The band-gap energy is 1.43 eV for AgMnO2, 2.6 eV for Mn0.55Zn0.45GeN2, 2.21 eV for Cu2MnGeS4, 1.1 eV for LuMnO3, 0 eV for Cu2MnAl and 3.76 eV for Ca0.95Mn0.05MoO4.